How wide is the band gap in gallium(III) phosphide (GaP)? It's about 2.26 eV. ZnP2 (P41212) is a semiconductor. Its band gap is approximately 2.21 eV. ThPS has no band gap: it is a metal. Aluminum orthophosphate (AlPO4) has a band gap of 8.1 eV. PdPAs is a narrow-gap material whose band gap is about 0.45 eV. Ag6Ge10P12 (Eg = 0.76 eV) is a semiconductor. How wide is the band gap in ZnPS3? It's approximately 3.4 eV. The band gap of Rb4GeP4Se12 is 2.0 eV. Boron monophosphide (BP) (Eg = 2.0 eV) is a semiconductor. KEuPSe4 has a band gap of about 1.88 eV.